SrZn2P2
Band gap: 1.7 eV

Sr(SbO3)2
Band gap: 5.0 eV

SrB4O7
Band gap: 10.33 eV

Sr2SnS5
Band gap: 2.38 eV